The bandgap is 0.16 eV for MgAgSb, 1.8 eV for AgIn5S8, 0 eV for AgLu, 2.19 eV for Cs2BiAgBr6, 0.89 eV for Cu0.55Ag0.4InTe2 and 1.72 eV for AgSbS2.